Measured properties

Measurements on LiMgP (F-43m, powder, cubic MgAgAs type (C1b, half-Heusler), UV-Vis diffuse reflectance, 300 K) yield a band gap of 2.3 eV. Measurements on Y2O2S (P-3m1) yield a band gap of 4.8 eV. By experiment, one obtains for BaSn0.93Fe0.07O3 (Pm-3m, film, optical transmittance) a band gap of 2.7 eV. By experiment, one obtains for CdSiP2 (I-42d) a band gap of 2.2 eV. Measurements on NiS (P63/mmc, hexagonal NiAs-type, low-temperature phase, optical reflectivity) yield a band gap of 0.1 eV. By experiment, one obtains for GaS (P63/mmc, few layer, 5 layers, 2H hexagonal, spectroscopic imaging ellipsometry) a band gap of 2.7 eV. Measurements on ZnW0.6Mo0.4O4 (P2/c, optical absorption edge) yield a band gap of 3.2 eV. By experiment, one obtains for Al0.666Ga0.334N (P63mc, wurtzite (hexagonal), spectroscopic transmittance/reflectance) a band gap of 4.9 eV.